In the laboratory, EuGa4 (I4/mmm, from the paramagnetic susceptibility) shows an effective paramagnetic moment of 7.86 μB.

According to lab measurements, Ho3NiGe2 (Pnma, fitted from 60 to 300 K, from the paramagnetic susceptibility, on a polycrystal) has an effective paramagnetic moment of 10.61 μB.

In the laboratory, GeRhTm (Pnma, up to 300 K, from a Curie–Weiss fit, on a polycrystal) shows an effective paramagnetic moment of 7.6 μB.

According to lab measurements, GdIn3 (Pm-3m, by a Curie–Weiss fit to susceptibility, on a single crystal) has an effective paramagnetic moment of 7.99 μB.

According to lab measurements, PrB6 (Pm-3m, from the high-temperature magnetic susceptibility) has an effective paramagnetic moment of 3.7 μB.

In the laboratory, UPS (P4/nmm, along c, from a Curie–Weiss fit to susceptibility, on a single crystal) shows an effective paramagnetic moment of 2.57 μB.

In the laboratory, ErAl3 (R-3m, in the basal plane, fitted above 100 K, from a Curie–Weiss fit, on a single crystal) shows an effective paramagnetic moment of 9.79 μB.

According to lab measurements, EuIrAl4Si2 (P4/mmm, in the basal plane, from the magnetic susceptibility, on a single crystal) has an effective paramagnetic moment of 7.78 μB.

In the laboratory, Tm3Cu4Ge4 (Immm, fitted above 100 K, from the magnetic susceptibility, on a polycrystal) shows an effective paramagnetic moment of 7.35 μB.

In the laboratory, EuRhAl4Si2 (P4/mmm, in the basal plane, from the magnetic susceptibility, on a single crystal) shows an effective paramagnetic moment of 7.84 μB.

In the laboratory, TbNi2B2C (I4/mmm) shows an effective paramagnetic moment of 9.8 μB.

In the laboratory, CeAgSb2 (P4/nmm, along c, up to 300 K, from a Curie–Weiss fit, on a single crystal) shows an effective paramagnetic moment of 2.51 μB.